The band gap is 3.2 eV for BaZr0.92Fe0.08O3, 1.97 eV for Cu₂WO₄, 6.0 eV for LaScO₃, 2.7 eV for Sr₂ZnCu₂(SO)₂, 2.6 eV for Si₆O₃H₆, 3.28 eV for ErCrO₃, 2.56 eV for Bi2Mo0.94W0.06O6, 3.65 eV for La₂MoO₆, 1.9 eV for LaTaO₂N and 2.62 eV for Bi0.6Dy0.4VO4.